Band gap
- LaNi2P2: 0 eV
- U3Ni3Sn4: 0 eV
- CeNi2Ge2: 0 eV
- NiMoO4 (C2/m): 2.2 eV